Vanadium arsenide (VAs) has a band gap of 0 eV. It is a metal. LiMgVO4's band gap is 3.43 eV. ScV0.2P0.8O4 (Eg = 4.18 eV) is a wide-gap material. Rb2LiVO4 has a 3.8 eV band gap. ScV0.3P0.7O4 is known to have a band gap of approximately 3.94 eV. The accepted value for the band gap of manganese metavanadate is approximately 1.31 eV. V5Al8 is metallic, so its band gap is 0 eV. YVSe2O8 is a semiconductor with a band gap of 2.7 eV. The band gap of OsV3 is 0 eV, as it is metallic. The band gap of lanthanum vanadium trioxide (LaVO3) is approximately 1.1 eV.